With a gap of about 2.6 eV, CsBa₂SnS₄Cl is a semiconductor. What is the gap of CsSnCl1.5Br1.5? It is 2.26 eV. CsPb2Cl1.77Br3.23 exhibits a gap of around 3.91 eV. The conduction band of CsSn0.66Ge0.34Br3 lies about 1.9 eV above its valence band. Cs3Sb0.96Bi1.04Cl9 is characterized by a gap of 2.83 eV. Another example is CsZnAgS₂, with a gap of about 2.12 eV.